Some typical values of the bandgap are 0.08 eV for GdPdBi, 1.5 eV for bismuth selenide bromide, 0 eV for Bi2Ir, 0.98 eV for La0.92Bi1.08S3, 1.41 eV for HgBi2S4 and 0 eV for Bi2Pb.